Going from antimony selenobromide (SbSeBr) to CsHgBr3, the band gap rises from 1.84 eV to 3.0 eV.

It takes around 2.45 eV to lift an electron across the band gap of AgBr0.75I0.25.

Another example is BiI0.3Br0.7, with a band gap of approximately 0.2 eV.